Laboratory data

- C6H2O2NCl3 (P-1, 293 K): unit cell (measured) 14.80 Å³ per atom
- CuSn2Au (P-3m1): unit cell (measured) a = 4.26 Å, c = 5.269 Å
- NaMgF3 (Pnma, 50 K): unit cell (measured) a = 5.481 Å, b = 7.634 Å, c = 5.329 Å, 11.15 Å³ per atom
- TbCo2Ge2 (I4/mmm): unit cell (measured) a = 3.979 Å, c = 10.099 Å, 15.99 Å³ per atom